AgBi(PSe3)2 is a semiconductor whose bandgap is 1.4 eV. It takes 2.18 eV to lift an electron across the bandgap of Li3GaP2.